FeH12C2N2Cl4 (Pccn, 130 K) | experimental | unit cell a = 7.181 Å, b = 7.181 Å, c = 19.083 Å, 11.71 Å³ per atom